YSeBO2
Band gap: 3.45 eV

CuIn3Se5
Band gap: 1.21 eV

Cu2CdGeS0.8Se3.2
Band gap: 1.45 eV

CuGaSnSe4
Band gap: 1.42 eV

EuSe
Band gap: 1.8 eV

SnS1.6Se0.4
Band gap: 1.9 eV